The band-gap energy is 4.85 eV for Ga2O3 (β), 5.7 eV for Gd3Ga5O12, 2.6 eV for YFeO3, 3.08 eV for AgLu(MoO4)2, 4.16 eV for SrSnO3, 3.1 eV for CsHgNCl2O3, 2.0 eV for BiO2, 3.16 eV for Co2GeO4, 3.76 eV for Sn0.97Ni0.03O2 and 3.15 eV for Cd2GeO4.